NaFe(WO4)2 is a semiconductor whose band gap is 2.3 eV.

TlFeSe2 is a semiconductor with a band gap of about 0.68 eV.

AgFeSe2 is a narrow-gap material. Its band gap is 0.23 eV.

AgF possesses a band gap of 2.8 eV.